Ag2HgSnS4 is characterized by a forbidden gap of approximately 1.38 eV. BaZr0.5Sn0.5O3 has a wider forbidden gap (4.2 eV) than Nb2Sn2O7 (2.3 eV). How wide is the forbidden gap in CuCrSnSe4? It's 0.5 eV.